LaFe₄P₁₂
Gap: 0 eV

FeNiSb₆
Gap: 0.16 eV

TlFeTe₂
Gap: 0.42 eV

CuFeS₂
Gap: 0.53 eV

Al₂(FeSi)₃
Gap: 0.18 eV

Ba₂FeBiS₅
Gap: 1.28 eV